Experimental results

- H14C6O (C2/m, 123 K): unit cell (experimental) 8.3 Å³ per atom
- SrSi6N8 (Imm2): unit cell (experimental) a = 7.86 Å, b = 9.26 Å, c = 4.8 Å, 11.6 Å³ per atom